How wide is the energy gap in CeFe2Al10? It's approximately 0.06 eV. Ytterbium orthoaluminate (YbAlO3) has an energy gap of 5.0 eV.